Laboratory data

Task: give the experimental result for C8H5NO6 (C2/c, 150 K).
Answer: unit cell 10.83 Å³ per atom

Task: give the experimental result for C4H3NSCl2 (P21/c, 293 K).
Answer: unit cell 15.05 Å³ per atom

Q: What unit cell has been measured for CuC4N10H6Cl (P2/c, 292 K)?
A: 11.74 Å³ per atom.

Task: give the experimental result for BH16AuC6N4F4 (C2/c, 90 K).
Answer: unit cell 9.34 Å³ per atom

Task: give the experimental result for Li2PS3 (P321, 298 K).
Answer: unit cell a = 10.514 Å, c = 6.591 Å, 17.53 Å³ per atom

Task: give the experimental result for CH8B9N2I (Cc, 150 K).
Answer: unit cell 12.20 Å³ per atom

Q: What unit cell has been measured for BaSn5 (P6/mmm, hexagonal, 300 K)?
A: a = 5.37 Å, c = 7.097 Å.

Q: What unit cell has been measured for YNbO4 (C2/c)?
A: c = 5.07 Å.

Q: What unit cell has been measured for YbNiAl (P-62m, powder, hexagonal ZrNiAl type, 300 K)?
A: a = 6.961 Å, c = 3.774 Å.

Task: give the experimental result for La2FeCoO6 (Pnma, powder, orthorhombic perovskite, Fe/Co disordered, Pnma setting, 1.5 K).
Answer: unit cell a = 5.438 Å, b = 7.705 Å, c = 5.489 Å

Task: give the experimental result for NaYbSe2 (R-3m, 298 K).
Answer: unit cell a = 4.057 Å, c = 20.772 Å, 24.67 Å³ per atom

Task: give the experimental result for LaI2 (I4/mmm).
Answer: unit cell a = 3.922 Å, c = 13.97 Å, 35.81 Å³ per atom